Table 2. Band gap of some solids
Material	E_g (eV)
TiSiRu₂	0.24
silicon dioxide (SiO₂)	9.0
Y₄AlSiNO₈	4.56
Y₄Si₃S₁₂	2.5